| Compound | E_g (eV) |
|---|---|
| C5H6ClN3O2 | 2.87 |
| WO2Cl2 | 2.8 |
| ThNCl | 3.79 |
| Cs3Bi2Br6.75Cl2.25 | 2.67 |